Cesium sodium bismuth chloride (Cs2NaBiCl6) is a wide-gap material. Its gap is approximately 3.42 eV. The gap in CsZr0.5W1.5O6 amounts to 3.5 eV. Cs2SnP2Se6's gap is 2.06 eV. Take the gap of Cs3Bi0.4Sb1.6Br9 to be approximately 2.47 eV. CsSbS6 is a semiconductor with a gap of about 2.25 eV. Cs2SnGeBr6 is known to have a gap of approximately 1.9 eV.